CsHfCuS₃ is known to have a forbidden gap of 1.7 eV. It takes 2.05 eV to lift an electron across the forbidden gap of Cs₃Bi₂I₆Br₃.